Take the energy gap of dipotassium hexaiodoplatinate to be 1.36 eV.

Consider BiOBr0.875I0.125, which has an energy gap of approximately 2.0 eV.

For cuprous iodide (CuI), the energy gap is about 3.0 eV.

Rhodium(III) iodide has an energy gap of around 1.2 eV.

Cs₂SnI₂Cl₂ is a semiconductor with an energy gap of around 2.62 eV.

Mercury(II) bromide iodide has a 2.7 eV energy gap.

E_g(ditellurium iodide (Te₂I)) = 0.69 eV.

How wide is the energy gap in Tl₂TeI₆? It's 1.47 eV.

Zirconium(II) iodide exhibits an energy gap of approximately 0.1 eV.

For Cs₃Bi₂I₆Cl₃, E_g = 2.07 eV.